Experimental results

PrFe4As12 (Im-3) by measurement -> unit cell a = 8.312 Å
Tm2SO2 (P-3m1) by measurement -> unit cell a = 3.743 Å, c = 6.523 Å, 15.83 Å³ per atom
H10C5BrN3O (P-1, 295 K) by measurement -> unit cell 10.03 Å³ per atom
C6H3NClF5 (P-1, 173 K) by measurement -> unit cell 12.79 Å³ per atom
Rh2CoSb (I4/mmm, tetragonal D022 Heusler) by measurement -> unit cell a = 4.039 Å, c = 7.105 Å
MnMoO4 (C2/m) by measurement -> unit cell a = 10.469 Å, b = 9.516 Å, c = 7.143 Å
YFeO3 (Pnma, powder) by measurement -> unit cell a = 5.603 Å, b = 7.641 Å, c = 5.296 Å
EuAgAs (P63/mmc) by measurement -> unit cell a = 4.516 Å, c = 8.107 Å, 23.86 Å³ per atom
Na2Ti2Sb2O (I4/mmm) by measurement -> unit cell a = 4.153 Å, c = 16.56 Å, 20.40 Å³ per atom
Na4Si23 (Pm-3n) by measurement -> unit cell a = 10.201 Å, 19.66 Å³ per atom
Nd2AuP2O (C2/m) by measurement -> unit cell a = 15.019 Å, b = 4.208 Å, c = 9.903 Å
K2Mg3S3O16H6 (Cmc21, orthorhombic, Cmc21 setting, 100 K) by measurement -> unit cell a = 17.823 Å, b = 7.488 Å, c = 9.769 Å
MnPH2O5 (C2/c, 4 K) by measurement -> unit cell 9.05 Å³ per atom
Fe2N0.650C0.270 (P-31m, 295 K) by measurement -> unit cell a = 4.781 Å, c = 4.401 Å
BPd2 (Pnnm) by measurement -> unit cell a = 4.692 Å, b = 5.127 Å, c = 3.11 Å, 12.47 Å³ per atom
Ca2RuO4 (Pbca, orthorhombic, insulating, Pbca setting, 100 K) by measurement -> unit cell c = 11.789 Å
LaAg (Pm-3m) by measurement -> unit cell a = 3.76 Å, 26.58 Å³ per atom
Nb3Rh0.98Au0.02 (Pm-3n) by measurement -> unit cell a = 5.133 Å
SrLiBO3 (P21/c) by measurement -> unit cell b = 6.684 Å
SnSe0.975Cl0.025 (Pnma) by measurement -> unit cell a = 11.558 Å, b = 4.199 Å, c = 4.375 Å
SmMn2Ge2 (I4/mmm, powder, tetragonal ThCr2Si2-type, 300 K) by measurement -> unit cell a = 4.062 Å, c = 10.889 Å
LiAl0.5Zn0.5 (Fd-3m) by measurement -> unit cell a = 6.282 Å
NaMnVO4 (Pnma, 293 K) by measurement -> unit cell a = 9.563 Å, b = 6.882 Å, c = 5.316 Å, 12.49 Å³ per atom
Tl4V2O7 (P-3m1, 293 K) by measurement -> unit cell a = 5.939 Å, c = 7.732 Å, 18.17 Å³ per atom